thallium indium diselenide (TlInSe₂)
Bandgap: 1.21 eV

PbTe0.45Se0.35S0.2
Bandgap: 0.34 eV

CZTSe (Cu₂ZnSnSe₄)
Bandgap: 1.0 eV

CuCrSnSe₄
Bandgap: 0.5 eV